| Compound | $E_g$ (eV) |
|---|---|
| Sr3GeOSe4 | 3.52 |
| SrAl12O19 | 7.6 |